Bandgap
- Cu2CdGeS2.4Se1.6: 1.75 eV
- InSb2S4Cl: 1.8 eV
- Sn2SbS2I3: 1.5 eV
- zinc thioaluminate: 3.42 eV
- FePS: 0.25 eV
- disilver sulfate: 3.86 eV
- Tl6SI4: 2.04 eV
- EuCu2SiS4: 2.36 eV
- Cu4SnS4: 0.92 eV
- NdSF: 2.6 eV